Measured properties

Q: What unit cell has been measured for CdH4C4N6O2 (P21/c, 293 K)?
A: 11.52 Å³ per atom.

Q: What unit cell has been measured for Na2B2Se7 (C2/c)?
A: b = 6.703 Å.